Li4CdGe2S7 possesses a band gap of 3.6 eV. With a band gap of around 3.76 eV, Li2CdSiS4 is a wide-gap material. LaS0.513Se0.487F possesses a band gap of 2.35 eV. Ti2SC is metallic, so its band gap is 0 eV.